Experimental results

| composition | value [K], experimental |
|---|---|
| Pt (Fm-3m): Melting temperature of platinum under a pressure of 85.9 ± 5.6 GPa (±30 K), up from 2041 K at ambient pressure | 4260 |